{"formula": "Sr2FeO4 (I4/mmm, powder): Approximate applied magnetic field of the spin-flop transition of the cycloidal spiral well below the Néel temperature (spread over 3 to 6 T in a powder); the spin ellipses reorient and the propagation vector is unchanged", "source": "measured", "value [T]": 5}
{"formula": "YCo2 (Fd-3m): Applied magnetic field at which YCo2 switches from its paramagnetic ground state (no ordered Co moment) to the state with parallel Co moments (metamagnetic transition); a positive field means the ferromagnetic state lies higher in energy at zero field", "source": "measured", "value [T]": 69}
{"formula": "Co (P63/mmc, film, 295 K): Room-temperature saturation magnetization (mu0*Ms) per unit Co volume, induced Pd moment included, of a close-packed Co/Pd multilayer with 2 Å Co (1 plane) and 18 Å Pd (about 8 planes) per period; pure Co has 1.76 T", "source": "measured", "value [T]": 2.8}
{"formula": "EuO (Fm-3m): Magnitude of the local magnetic field, as T goes to 0, at an implanted positive muon (a light analogue of interstitial H) in ferromagnetic EuO; the single precession frequency places it at the tetrahedral (1/4,1/4,1/4) interstitial site", "source": "measured", "value [T]": 0.22}
{"formula": "SrFeO3 (Pm-3m, 4 K): Mean magnitude of the 57Fe magnetic hyperfine field at 4 K (a gauge of the local Fe moment) with 10% of the Sr replaced by La; undoped SrFeO3 is quoted at 33.1 T", "source": "measured", "value [T]": 33.6}
{"formula": "BaFeO3 (Pm-3m): Critical magnetic field that turns the helical spin order ferromagnetic in cubic BaFeO3 with no Sr, the starting point of the Ba1-xSrxFeO3 series; it rises to 39 T in SrFeO3", "source": "measured", "value [T]": 0.3}
{"formula": "BaFeO3 (Pm-3m): Critical magnetic field that turns the helical spin order ferromagnetic when all the Ba in cubic BaFeO3 is replaced by Sr (SrFeO3); it rises from 0.3 T in BaFeO3", "source": "measured", "value [T]": 39}
{"formula": "EuB6 (Pm-3m, 9 K): Magnitude of the 151Eu magnetic hyperfine field in ferromagnetic EuB6 at 9 K under 5 GPa of quasi-hydrostatic compression (not biaxial strain); it rises linearly with pressure to about 33 T just before ferromagnetism collapses near 20 GPa", "source": "measured", "value [T]": 29.1}